Experimental results

composition & method & value [cm2/s] \\
\hline
CdSe (P63mc): Thermal diffusivity (not conductivity) of CdSe with 6% of the Cd replaced by Mg, by the photopyroelectric method; down from 0.047 cm2/s for pure CdSe measured the same way & experiment & 0.022 \\